The bandgap is 0.6 eV for AuSe, 0.64 eV for Ba2Cr4GeSe10, 2.54 eV for CsHgGdSe3, 1.86 eV for ZnLa2Se4, 1.88 eV for BaZnSnSe4, 1.95 eV for HgGa2Se4, 2.67 eV for CsCdTbSe3, 1.2 eV for ZrSe2, 0 eV for SeTh and 1.35 eV for InSb2Se4Br.